What is the bandgap of Ca3Rh4Sn13? It has none, as it is a metal. The bandgap of CaPtAs is 0 eV, as it is metallic. For CaZn2N2, the bandgap is about 1.9 eV. CaCe2S4 is known to have a bandgap of approximately 2.15 eV. CaBi3 is a metal ($E_g$ = 0 eV). The bandgap in CaCuO2 amounts to about 1.5 eV. The accepted value for the bandgap of calcium fluoride (CaF2) is approximately 12.0 eV. Calcium selenide (CaSe) has a bandgap of about 3.85 eV. Ca5C60 is a metal ($E_g$ = 0 eV). Tricalcium dinitride (Ca3N2) is characterized by a bandgap of about 1.55 eV.